| Material | Band gap (eV) |
|---|---|
| Ru7B3 | 0 |
| RuTi | 0 |
| PuRu2 | 0 |
| ruthenium tetraphosphide | 0.38 |
| RuSb | 0 |
| La3Ru8B6 | 0 |
| BaRu2As2 | 0 |
| ruthenium diantimonide | 0.3 |
| SrRu4Sb12 | 0 |
| ruthenium diselenide | 0.9 |